Zr₂Si has a band gap of 0 eV. It is a metal.

BaZr0.9999Bi0.0001O3 is known to have a band gap of 4.9 eV.